Table 3. Band gap of some solids
Material	E_g (eV)
thallium(I) chloride (TlCl)	3.2
CsPbBr0.9Cl2.1	2.72